Experimental results

By experiment, one obtains for CsCuZrS3 (Cmcm, 293 K) a unit cell of a = 3.781 Å.
Measurements on TmSn1.02Ge0.98 (Cmcm, 120 K) yield a unit cell of a = 4.202 Å, b = 15.935 Å, c = 4.025 Å.
Measurements on CuCrSe2 (R3m, powder) yield a unit cell of a = 3.677 Å, c = 19.38 Å.
Measurements on CdTe0.97S0.03 (F-43m) yield a unit cell of a = 6.472 Å.